Band gap
- CoTeO4: 2.42 eV
- CsCuTeS3: 2.15 eV